Some typical values of the band gap are 3.8 eV for YInO3 and 1.21 eV for CuIn3Se5.